Cs₂KBiCl₆ has a wider bandgap (3.35 eV) than KMnCuTe₂ (0.95 eV). For KZrCuS₃, $E_g$ = 1.4 eV. K₆CdTe₄ possesses a bandgap of approximately 2.51 eV. KTa0.5Nb0.5O3 ($E_g$ = 3.6 eV) is a wide-gap material. Na0.2K0.8AsSe2 is a semiconductor. Its bandgap is 2.07 eV. For KSnAsS₅, the bandgap is about 2.11 eV. Ir₃Y has no bandgap: it is a metal. For Ge₁₀Ir₄Y₅, the bandgap is zero. CaIrSi₃ is a metal, with no bandgap.